YCo9Si4 (I4/mcm, polycrystal, 2 K) by measurement -> saturation moment per atom 0.1143 μB
Co2HfGa (Fm-3m) by measurement -> saturation moment per atom 0.15 μB
Mn1.02Co0.98Si (Pnma, 18 K) by measurement -> saturation moment per atom 1.1 μB
YbBeSi0.5O3.5 (P-421m, 2 K) by measurement -> saturation moment per atom 0.3183 μB
FeCoSn (P63/mmc, polycrystal, 5 K) by measurement -> saturation moment per atom 0.98 μB
Fe3.191Cr0.109Ge (P63/mmc, 5 K) by measurement -> saturation moment per atom 1.431 μB
Mn0.64Fe0.36NiSi (Pnma, 5 K) by measurement -> saturation moment per atom 0.762 μB
Gd0.076923Fe0.461538Ga0.461538 (Immm, 5 K) by measurement -> saturation moment per atom 0.34 μB
CuSeO3 (Pnma, powder) by measurement -> saturation moment per atom 0.14 μB
CuAs2O4 (P42/mbc, tetragonal trippkeite (schafarzikite type), 1.85 K) by measurement -> saturation moment per atom 0.15 μB
YFeNi4 (P6/mmm, 4 K) by measurement -> saturation moment per atom 0.6667 μB
FeCr2S3.96Cl0.04 (Fd-3m) by measurement -> saturation moment per atom 0.2686 μB
SrRuO3 (Pnma, film, 16 nm) by measurement -> saturation moment per atom 0.302 μB
CrO2 (P42/mnm, film, 5 K) by measurement -> saturation moment per atom 0.6617 μB
TbMn5CrSn6 (P6/mmm, 4.2 K) by measurement -> saturation moment per atom 0.2077 μB
Co0.1Mn0.9B (Pnma) by measurement -> saturation moment per atom 0.7462 μB
CuS0.5O2.5 (C2/m, along b, 1.5 K) by measurement -> saturation moment per atom 0.0575 μB
CeAgSb2 (P4/nmm, along c, 2 K) by measurement -> saturation moment per atom 0.0925 μB
Mn0.5Al0.5Ni3 (Pm-3m) by measurement -> saturation moment per atom 0.465 μB
LaCrGe3 (P63/mmc, hexagonal) by measurement -> saturation moment per atom 0.25 μB
Co1.2MnGa1.8 (Fm-3m, 5 K) by measurement -> saturation moment per atom 0.065 μB
CoV2O6 (P-1, powder, 2 K) by measurement -> saturation moment per atom 0.3222 μB
Mn3ZnC (P4/mmm, powder, tetragonal distorted antiperovskite, 5 K) by measurement -> saturation moment per atom 0.524 μB
CeRu2As2 (I4/mmm, powder, along c, 2 K) by measurement -> saturation moment per atom 0.234 μB
ZrCo2Sn (Fm-3m) by measurement -> saturation moment per atom 0.41 μB
FeB (Pnma, beta-FeB type, 4 K) by measurement -> saturation moment per atom 0.55 μB
Cr0.25Pt0.75 (Pm-3m) by measurement -> saturation moment per atom 0.63 μB
GdZn (Pm-3m, CsCl-type cubic, 5 K) by measurement -> saturation moment per atom 3.68 μB
Ni0.6Mn0.4Al (Pm-3m, 4 K) by measurement -> saturation moment per atom 0.255 μB
Fe0.75Pt0.25 (Fm-3m) by measurement -> saturation moment per atom 2.27 μB
EuCuSb (P63/mmc, hexagonal ABC-type layered, 2 K) by measurement -> saturation moment per atom 2.167 μB
Ca2CrSbO6 (P21/c, powder, 5 K) by measurement -> saturation moment per atom 0.236 μB